What is the band gap of LaCu2Si2? It has none, as it is a metal. Consider Cu0.68Ga0.64Ge0.35S2, which has a band gap of around 2.3 eV. CsZnGdTe3 possesses a band gap of 2.12 eV. CsSnBr0.99Cl2.01 has a band gap of 2.42 eV. Dicesium oxide has a 2.0 eV band gap. Another example is caesium iodate, with a band gap of about 4.2 eV. Cs3Bi1.6Sb0.4Br9's band gap is around 2.52 eV. It takes about 2.12 eV to lift an electron across the band gap of CsZnAgS2. Cesium hexachloroplatinate(IV) (Cs2PtCl6) is a semiconductor with a band gap of 2.16 eV. CsBaAsS4 exhibits a band gap of 2.91 eV.